Values from experiment

| formula | linear thermal expansion coefficient [10⁻⁶/K], lab-measured |
|---|---|
| Fe0.9934Ti0.0018Mn0.0028S1.002 (P4/nmm, 293 to 453 K) | 18.9 |
| BaWO4 (I41/a, in the basal plane, 303.15 to 1423.15 K) | 10.95 |
| ZrB2 (P6/mmm, in the basal plane, 300 to 1073 K) | 6.66 |
| AlSb (F-43m, 300 K) | 4.2 |
| Ir3Si2 (P63/mmc, powder, in the basal plane, 298 to 1373 K) | 7.6 |
| ZnS (P63mc, along c, 300 K) | 4.59 |
| Be2.91Li0.09Al1.94Fe0.06Na0.01Si6O18 (P6/mcc, in the basal plane, 298 to 1038 K) | 2.724 |
| Ca0.147Sr0.853CO3 (Pnma, 300 to 586 K) | 23.7 |
| LuVO4 (I41/amd, powder, in the basal plane, 298 to 1273 K) | 3.6 |
| Li0.31Mg0.69 (Im-3m, 295 K) | 39 |
| Sb (R-3m, polycrystal, 298 K) | 11 |
| Ti3SiC2 (P63/mmc, polycrystal, in the basal plane, 298 to 1273 K) | 8.6 |
| CaF2 (Fm-3m, at 273 K) | 18.85 |
| CsAlSiO4 (Pna21, powder, along b, 273 K) | -9.97 |
| Ga2O3 (C2/m, along c, 300 to 700 K) | 3.15 |
| Ta2AlC (P63/mmc, polycrystal, 298 to 1473 K) | 7.2 |
| MnB2 (P6/mmm, powder, along c, 300 K) | 14.6 |
| Li2O (Fm-3m, 300 to 1280 K) | 33.6 |
| Zn3N2 (Ia-3, film, 300 to 700 K) | 15 |
| AsS (P21/c, powder, along b, 303 K) | 30.6 |
| Cd (P63/mmc, 293 K) | 31.1 |
| UNiAl (P-62m, 300 K) | 12.2 |
| URuGa (P-62m, 300 K) | 10.8 |
| SrWO4 (I41/a, in the basal plane, 303.15 to 773.15 K) | 8.61 |